BaSbPt is a metallic conductor, and has no band gap. The accepted value for the band gap of Ba2As1.25Sb0.75S5 is about 1.82 eV. Going from Ba₃GeO to Ba₈Al₂IrO₁₄, the band gap rises from 0.58 eV to 0.7 eV. BaGe₃ has no band gap: it is a metal. Na₂Ba₆Si₄₆ is a metal (Eg = 0 eV).